Cs2ZnSn3Se8
Band gap: 2.12 eV

CsYSiS4
Band gap: 3.8 eV

Cs2Au2Br6
Band gap: 1.6 eV

CsSc(SeO3)2
Band gap: 5.2 eV

Cs2HgSe2
Band gap: 2.9 eV

Cs4MnSb2Cl12
Band gap: 2.98 eV

dicesium telluride (Cs2Te)
Band gap: 3.3 eV

CsInSnS4
Band gap: 2.92 eV

Cs2Tl2Cl6
Band gap: 2.5 eV

Cs4PbI6
Band gap: 3.38 eV